Cu2MnSnS4 is known to have a bandgap of approximately 1.59 eV.

Take the bandgap of BaHf0.176Zr0.824S3 to be 1.88 eV.